What is the band gap of FeBe2? It has none, as it is a metal.

SrFe4Sb12 is a metal, with no band gap.

The band gap of FeGa2.634Al0.366 is around 0.4 eV.

The band gap in potassium iron disulfide (KFeS2) amounts to around 0.35 eV.

Diiron phosphide is a metal, with no band gap.

Fe3Sc2Si5 has a band gap of 0 eV. It is a metal.